Another example is Tl2Hg3S4, with an energy gap of about 2.05 eV. CuTlTe2 has an energy gap of about 0.9 eV. How wide is the energy gap in Tl2SnS3? It's 1.44 eV. CsTl0.9Cl3 exhibits an energy gap of about 2.5 eV. Thallium gallium disulfide (TlGaS2) is characterized by an energy gap of around 2.45 eV. The conduction band of thallium(I) chloride (TlCl) lies 3.2 eV above its valence band. Tl2Ge2Se5 has a 2.0 eV energy gap. Tl2GeS3 is a semiconductor whose energy gap is around 2.3 eV. For Tl5Te3, the energy gap is zero. The energy gap in Tl2GeSe3 amounts to about 1.7 eV.